It takes approximately 2.7 eV to lift an electron across the band gap of Mg0.375Mn0.625GeN2.

Cu2MgSiS4 has a band gap of 3.2 eV.

Mg has no band gap: it is a metal.

For LaMg, the band gap is zero.